Consider Mn(BiTe2)2, which has a bandgap of about 0.17 eV. The conduction band of Mg(ScSe2)2 lies around 2.3 eV above its valence band. LiMgP0.83V0.17O4 is a wide-gap material with a bandgap of approximately 3.9 eV. For MgF2, the bandgap is 12.2 eV.